Cd₄HgTe₅ has a 1.05 eV forbidden gap.

Hg₃AsS₄Br is characterized by a forbidden gap of 2.43 eV.

HgSO₄ (Eg = 4.13 eV) is a wide-gap material.

For Hg₅In₂Te₈, Eg = 0.7 eV.

How wide is the forbidden gap in HgBr₂? It's 3.6 eV.

Consider Hg₃AsS₄Cl, which has a forbidden gap of 2.41 eV.

The forbidden gap in HgIBr amounts to around 2.7 eV.

RbHg is a metallic conductor, and has no forbidden gap.

SrHgSnS₄ is characterized by a forbidden gap of approximately 2.72 eV.

The conduction band of Cs₂HgSn₃S₈ lies 2.72 eV above its valence band.